SrP₂ is a semiconductor whose band gap is 1.3 eV.

$E_g$(Sr2Ni0.8Zn0.2TeO6) = 3.76 eV.

The accepted value for the band gap of SrBi₂Nb₂O₉ is around 3.43 eV.

SrNdCuS₃ is a semiconductor whose band gap is 1.94 eV.

$E_g$(InCuSnS₄) = 1.52 eV.

Consider Rb2SnBr5.5I0.5, which has a band gap of approximately 2.29 eV.